| Crystal | $E_g$ (eV) |
|---|---|
| Pb9As4S15 | 1.6 |
| LiAsSe2 | 1.06 |